Band gap
- ZnF2: 7.0 eV
- Cu1.93Zn0.98Si1.03Se4: 2.22 eV
- Cu1.97Zn0.98Ge0.09Si0.93Se4: 2.04 eV
- Cu5Zn8: 0 eV
- CeMgZn2: 0 eV
- Zn3Ta2O8: 4.5 eV